Mg3P2 is known to have a band gap of approximately 1.6 eV.

As0.41P0.59 is known to have a band gap of 0.19 eV.

Pd5P2 is a metallic conductor, and has no band gap.

InAs0.81P0.19 has a 0.56 eV band gap.

CdP4 (Eg = 1.0 eV) is a semiconductor.

Nb3P has no band gap: it is a metal.